Reported measurements

compound & method & elastic constant C12 [GPa] \\
\hline
Eu3Fe5O12 (Ia-3d) & experiment & 107 \\
Al (Fm-3m, 300 K) & experiment & 60.41 \\
Fe0.65Ni0.35 (Fm-3m, 4 K) & experiment & 123.5 \\
Fe0.667Ni0.333 (Fm-3m) & experiment & 85.7 \\